Some typical values of the band-gap energy are 3.21 eV for Ba2SnS3F2, 1.87 eV for BaHf0.057Zr0.943S3, 2.48 eV for Zn0.05Cd0.95S and 0.9 eV for CuSnCrS4.